For SnS0.83Se1.17, Eg = 1.53 eV. Another example is Hg2GeSe4, with a bandgap of 1.17 eV. CdTl2Se4 exhibits a bandgap of 0.84 eV. Take the bandgap of Bi2Te2Se to be 0.3 eV.